Consider Ba2Hf0.96Zr1.04S6, which has an energy gap of 1.92 eV.

Rhenium selenide sulfide (ReSeS) has a 1.39 eV energy gap.

The conduction band of In8S2.82Te12.18 lies around 1.12 eV above its valence band.

The valence and conduction bands of RuS1.90 are separated by around 1.25 eV.